Pb2MoO5 is a wide-gap material with a bandgap of 4.25 eV.

It takes 5.3 eV to lift an electron across the bandgap of La2O2SO4.

It takes 4.04 eV to lift an electron across the bandgap of Sr5Nb4O15.

AgAlO2 (Eg = 2.95 eV) is a semiconductor.

AgGaO2 (β) is a semiconductor whose bandgap is around 2.18 eV.

Ni3TeO6 is a semiconductor whose bandgap is 2.6 eV.

Another example is Sr2CrNbO6, with a bandgap of about 2.36 eV.

The accepted value for the bandgap of Ca12Al14O33 is approximately 7.0 eV.

CaCuO2 has a bandgap of 1.5 eV.

Pr0.5Sr0.5MnO3 exhibits a bandgap of around 0.3 eV.